composition & method & value [GPa/GPa] \\
\hline
TiB2 (P6/mmm, polycrystal, 295 K): Zero-pressure derivative dB/dP of the adiabatic bulk modulus under hydrostatic pressure up to 0.2 GPa at 295 K (positive: stiffens on compression; uncertainty 0.1) & experiment & 3.91 \\
HgSe (F-43m, 295 K): Hydrostatic pressure derivative dC11/dP of zinc-blende HgSe at room temperature, below the 9.5 kbar transition (positive: stiffens under pressure) & experiment & 1.89 \\
PbF2 (Fm-3m, 295 K): Pressure derivative dC11/dP of the elastic constant C11 of cubic PbF2, linear fit from ambient pressure to about 0.3 GPa at ambient temperature (positive: stiffens under compression) & experiment & 7.79 \\
Mg2SiO4 (Pnma): Zero-pressure slope with hydrostatic pressure of forsterite's shear constant in the plane of the 4.76 A and 5.98 A axes (c55 in Pbnm, c44 in Pnma); positive means stiffening & experiment & 1.46 \\
Zr (P63/mmc): Hydrostatic pressure derivative dC13/dP of the adiabatic elastic constant C13 of hcp Zr, linear up to 4.7 kbar (positive = stiffens under compression) & experiment & 4.25 \\